[measured] LiBH3C4NO4F2 (Pnma, 110 K): unit cell = a = 8.033 Å, b = 6.172 Å, c = 14.879 Å, 11.53 Å³ per atom
[measured] Nb2O5 (I4/mmm): unit cell = a = 20.44 Å, c = 3.832 Å, 14.29 Å³ per atom
[measured] K3Ta2AsSe11 (Cc): unit cell = 27.78 Å³ per atom
[measured] HoMn2Ge2 (I4/mmm, polycrystal, 300 K): unit cell = a = 3.977 Å, c = 10.848 Å
[measured] Li3LaAs2 (P-3m1): unit cell = c = 7.108 Å
[measured] FeH6C2N2O4 (C2/c, 293 K): unit cell = 10.59 Å³ per atom
[measured] Zr0.923Y0.058Nb0.019O1.981 (P42/nmc, doped, tetragonal): unit cell = c = 5.19 Å
[measured] FeCoNiCr (Fm-3m): unit cell = a = 3.58 Å
[measured] Al7Te10 (R32): unit cell = a = 14.395 Å, c = 17.932 Å
[measured] Cs2ReCl6 (Fm-3m, powder, 7 K): unit cell = a = 10.151 Å
[measured] CdGeAs2 (I-42d): unit cell = a = 5.93 Å, c = 11.22 Å
[measured] RuSe2 (Pa-3): unit cell = a = 5.934 Å, 17.41 Å³ per atom
[measured] KAgO (I4/mmm): unit cell = a = 9.925 Å, c = 5.458 Å, 22.40 Å³ per atom
[measured] FeTe2 (Pnnm): unit cell = a = 5.34 Å, b = 6.26 Å, c = 3.849 Å, 21.44 Å³ per atom
[measured] Hg3AsO4 (P21/c): unit cell = 16.99 Å³ per atom
[measured] Na5Er(WO4)4 (I41/a, powder, 300 K): unit cell = a = 11.426 Å, c = 11.324 Å
[measured] La(BO2)3 (C2/c): unit cell = b = 8.172 Å
[measured] Tm0.9Dy0.1Al2 (Fd-3m): unit cell = a = 7.782 Å
[measured] ThSO (P4/nmm, 100 K): unit cell = a = 3.958 Å, c = 6.747 Å, 17.62 Å³ per atom
[measured] Fe1.96Zn0.04O3 (R-3c, nanostructure): unit cell = a = 5.043 Å
[measured] Rb4Pb9 (P21/m): unit cell = 40.26 Å³ per atom
[measured] ReH8Br6N2 (Fm-3m): unit cell = a = 10.392 Å, 16.50 Å³ per atom
[measured] EuMg2Sb2 (P-3m1, trigonal CaAl2Si2-type, 6.6 K): unit cell = a = 4.653 Å, c = 7.667 Å
[measured] EuSbAu (P63/mmc): unit cell = a = 4.669 Å, c = 8.486 Å, 26.70 Å³ per atom
[measured] LaBiPt (F-43m): unit cell = a = 6.867 Å
[measured] C7H7Cl2CuN7 (P-1, 173 K): unit cell = 12.40 Å³ per atom
[measured] C6H4F (Fdd2, 293 K): unit cell = a = 12.954 Å, b = 23.602 Å, c = 5.894 Å, 10.24 Å³ per atom
[measured] NaAlH2CO5 (Imma): unit cell = a = 5.585 Å, b = 6.759 Å, c = 10.425 Å, 9.84 Å³ per atom
[measured] K3Sb (P63/mmc): unit cell = a = 6.025 Å, c = 10.693 Å, 42.02 Å³ per atom
[measured] MnP4O11 (P-1): unit cell = 12.91 Å³ per atom
[measured] Cr3Cu2SbS8 (Fd-3m): unit cell = a = 10.01 Å
[measured] Rb3PW12O40 (Pn-3m, 295 K): unit cell = a = 11.661 Å, 14.16 Å³ per atom